Table 7. Gap of some solids
Material	$E_g$ (eV)
Al0.2Ga0.8Sb	0.94
Ta₂Al	0
CaAl₂S₄	4.63
Al₂Sc	0